It takes approximately 3.0 eV to lift an electron across the forbidden gap of Lu0.5Tb0.5VO4.

The forbidden gap is 2.2 eV in Li0.5Ag0.5GaSe2, against 1.2 eV in LiMn2O4.

What is the forbidden gap of SrLiAl3N4? It is 4.7 eV.

Li2MgGeO4 is characterized by a forbidden gap of 5.47 eV.

LiGe2N3 has a 4.16 eV forbidden gap.

Going from LiGaGe2Se6 to Li2In2SiS6, the forbidden gap rises from 2.64 eV to 3.61 eV.

The accepted value for the forbidden gap of LiCu3TiS4 is 2.23 eV.

Li3Bi is a semiconductor with a forbidden gap of 0.7 eV.